Table 6. Gap of some solids
Material	E_g (eV)
tellurium(VI) oxide	3.25
niobium(IV) telluride	0
Sb1.97Cr0.03Te3	0.17
PtBiTe	0
aluminum telluride	2.5
Pr2TeO6	3.7